{"formula": "BaZrO3 (Pm-3m, polycrystal, 96% dense, 298 K)", "source": "measured", "Poisson's ratio": 0.24}
{"formula": "Ti5Si3 (P63/mcm, hexagonal D88 (Mn5Si3 type))", "source": "measured", "Poisson's ratio": 0.22}
{"formula": "Pd (Fm-3m, polycrystal, 295 K)", "source": "measured", "Poisson's ratio": 0.39}
{"formula": "AlN (P63mc)", "source": "measured", "Poisson's ratio": 0.24}
{"formula": "NbCr2 (Fd-3m)", "source": "measured", "Poisson's ratio": 0.34}